The valence and conduction bands of MgGeO₃ are separated by 5.68 eV.

Ag₂O is known to have a band gap of 1.2 eV.

Bi₂O₂(BO₂(OH)) is known to have a band gap of 2.85 eV.

The band gap of LaO is 0 eV, as it is metallic.

ZnMoO₄ is a wide-gap material with a band gap of 3.22 eV.

LaGaO₃'s band gap is 4.4 eV.